[experimental] GaSe (P-6m2, epsilon (2H) layered polytype, 294 K): A1' 134 cm-1 mode, dlnv/dP: value = 3.73 1e-2/GPa